Reported measurements

compound, source, unit cell
"YbCuAl (P-62m, powder, hexagonal ZrNiAl type, 300 K)", measured, "a = 6.94 Å, c = 4 Å"
"ZrSe3 (P21/m, powder)", measured, c = 9.49 Å
"FeSn2 (I4/mcm, 295 K)", measured, c = 5.32 Å
YbIn5Ir (P4/mmm), measured, "a = 4.62 Å, c = 7.4 Å, 22.6 Å³ per atom"
Lu6Ni2Sn (Immm), measured, "a = 9.14 Å, b = 9.28 Å, c = 9.71 Å, 22.9 Å³ per atom"
Fe(CoNi)2 (Fm-3m), measured, a = 3.56 Å
"BaMgF4 (Cmc21, 10 K)", measured, "a = 4.12 Å, b = 14.46 Å, c = 5.81 Å, 14.4 Å³ per atom"
"NaYS2 (R-3m, powder)", measured, "a = 3.97 Å, c = 19.89 Å"
"Cr2AlC (P63/mmc, ceramic, hexagonal 211 MAX phase)", measured, "a = 2.86 Å, c = 12.81 Å"
"AgAsSe3F6 (C2/m, 173 K)", measured, 17.3 Å³ per atom
"PuMoBrO5 (P21/c, 100 K)", measured, 19.1 Å³ per atom
"BaErCuS3 (Cmcm, 115 K)", measured, b = 13.38 Å
"Rb2Bi2Se3O9F2 (Cm, 293 K)", measured, 16.7 Å³ per atom
V9O17 (P-1), measured, "a = 5.42 Å, b = 7.01 Å, c = 14.53 Å"
Rb3GaP2 (Pbca), measured, "a = 14.63 Å, b = 24.89 Å, c = 9.16 Å"
"BaGe0.05Ti0.95O3 (P4mm, tetragonal perovskite, 300 K)", measured, "a = 3.99 Å, c = 4.04 Å"
Hg3TeO6 (Ia-3d), measured, "a = 13.39 Å, 15.0 Å³ per atom"
KC8 (Fddd), measured, "a = 4.92 Å, b = 8.52 Å, c = 21.4 Å"
CdF2 (Fm-3m), measured, a = 5.39 Å
"Ba2CdReO6 (I4/m, powder, 4 K)", measured, "a = 5.87 Å, c = 8.33 Å"
BaAs2 (Pc), measured, 29.0 Å³ per atom
ZrCl4 (Pa-3), measured, "a = 10.32 Å, 27.5 Å³ per atom"
"PbTe (Fm-3m, powder, rock salt, 1.2 K)", measured, a = 6.43 Å
YbCdNi4 (F-43m), measured, a = 6.98 Å
"Ba0.995Ce0.005TiO3 (P4mm, doped, tetragonal perovskite, 296 K)", measured, "a = 3.99 Å, c = 4.02 Å"
"SrCa5Pd6As6 (Pnma, 295 K)", measured, "a = 7.16 Å, b = 8.72 Å, c = 16.63 Å"
Nb2CrSe4 (C2/m), measured, "a = 14.03 Å, b = 3.48 Å, c = 6.28 Å"
CdPo (F-43m), measured, a = 6.67 Å
NbAlRu2 (Fm-3m), measured, "a = 6.13 Å, 14.4 Å³ per atom"
"C10H10Br2Cl4N2O2U (C2/m, 293 K)", measured, 15.1 Å³ per atom
"Nd3MnBi5 (P63/mcm, 193 K)", measured, "a = 9.54 Å, c = 6.41 Å"
Al3V0.97Sc0.03 (I4/mmm), measured, "a = 3.78 Å, c = 8.34 Å"